Nd (P63/mmc, 295 K) | lab-measured | elastic constant C13 17 GPa
TiB1.97 (P6/mmm) | lab-measured | elastic constant C13 95 GPa
NaNO3 (R-3c, by ultrasonic pulse echo, on a single crystal) | lab-measured | elastic constant C13 18 GPa
ReB2 (P63/mmc, 295 K) | lab-measured | elastic constant C13 185 GPa
Pr (P63/mmc, 295 K) | lab-measured | elastic constant C13 14 GPa
CaCO3 (R-3c) | lab-measured | elastic constant C13 54 GPa
Mg2SiO4 (Pnma) | lab-measured | elastic constant C13 64 GPa